La2Zr2O7 (Fd-3m, polycrystal): Approximate largest nominal fraction x of La replaced by Y in (La1-xYx)2Zr2O7 at which ceramics sintered at 1873 K stay single-phase pyrochlore; with more Y a defect-fluorite phase forms beside it by measurement -> value 0.4 fraction of La replaced by Y
La3Al11 (Immm, 773 K): Solubility limit of Y on the La sites of orthorhombic La3Al11 at 500 °C: the largest fraction x of La replaced by Y in (YxLa1-x)3Al11 that keeps the alpha-La3Al11 structure (the solid solution runs from x = 0 to this value) by measurement -> value 0.34 fraction of La replaced by Y